The energy gap is 2.87 eV in C5H6ClN3O2, against 2.42 eV in CsSnBr0.99Cl2.01.

Cs4PbCl6 is characterized by an energy gap of approximately 4.37 eV.

BiSbYO4Cl exhibits an energy gap of around 2.35 eV.